It takes 0.08 eV to lift an electron across the band gap of Cd₂Os₂O₇. With a band gap of 7.2 eV, ScPO₄ is an insulator. The band gap of Co₂GeO₄ (3.16 eV) is narrower than that of CaBi₄Ti₄O₁₅ (3.36 eV). The band gap in Pb₂Se₂O₇ amounts to 3.49 eV. Ta₂O₅ has a band gap of 4.0 eV.